Na₃Cu₄S₄ has a band gap of 0 eV. It is a metal.

Consider Na₃Sn₂ClF₆, which has a band gap of 3.88 eV.